Table 2. Band-gap energy of some solids
Material	$E_g$ (eV)
MgAl2S4	4.14
MgF2	12.2
Eu(MgBi)2	0.3
Na4MgSi2Se6	2.85
MgNb2O6	4.2
Mg3(VO4)2	3.85
Cs2MgSn3Se8	1.92
CaMgSi	0.26
Mg3As2	2.6
Mg0.375Mn0.625GeN2	2.7